Band gap
- magnesium molybdate (MgMoO₄): 4.97 eV
- molybdenum borosilicide: 0 eV